LiEuAsS3 possesses a bandgap of 2.0 eV. GaAs0.6P0.4 is known to have a bandgap of about 1.91 eV.